CsCdCl3 is a wide-gap material whose band gap is about 4.75 eV. Eg(Cd2P3Cl) = 1.87 eV. The valence and conduction bands of Cd0.9432Zn0.0568Te are separated by 1.55 eV. The conduction band of Cd0.277Hg0.723Te lies 0.2 eV above its valence band. Consider Zn0.33Cd0.67Se, which has a band gap of 1.99 eV. With a band gap of around 2.75 eV, Cd4SiS6 is a semiconductor.